Experimental results

In the laboratory, RbTiPO5 (Pna21, at 632.8 nm, middle principal value) shows a refractive index of 1.8.
According to lab measurements, CaSiO3 (C2/c, at 656 nm, least principal value) has a refractive index of 1.6.
According to lab measurements, LiNbO3 (R3c, at 1550 nm, along c) has a refractive index of 2.1.
In the laboratory, BaGa4Se7 (Pc, at 587.5 nm, middle principal value, 298 K) shows a refractive index of 2.6.
In the laboratory, MgWO4 (P2/c, at 1064 nm, middle principal value) shows a refractive index of 2.
According to lab measurements, CaSrBaF6 (Fm-3m, at 633 nm) has a refractive index of 1.5.
According to lab measurements, Cs2PtCl6 (Fm-3m, on a powder) has a refractive index of 1.8.
In the laboratory, NH3SO3 (Pbca, powder, at 589 nm, greatest principal value) shows a refractive index of 1.6.
According to lab measurements, CaMgSi2O6 (C2/c, powder, at 589 nm, greatest principal value) has a refractive index of 1.7.
In the laboratory, Ag3AsS3 (R3c, at 632.8 nm, in the basal plane) shows a refractive index of 3.
According to lab measurements, BeAl2O4 (Pnma, at 589 nm, least principal value) has a refractive index of 1.7.
According to lab measurements, TlBr (Pm-3m, at 589 nm) has a refractive index of 2.4.